Some typical values of the band gap are 0.81 eV for GaAs0.5Sb0.5, 0 eV for LaFe2As2, 0 eV for V2AsC, 2.08 eV for MnAs3H4S6N, 0 eV for BaFe2As2, 1.5 eV for Ca6As1.01Sb0.99N2, 0 eV for SrRu2As2, 2.21 eV for Rb3Ta2AsS11, 1.15 eV for ZnGeAs2 and 0.3 eV for As.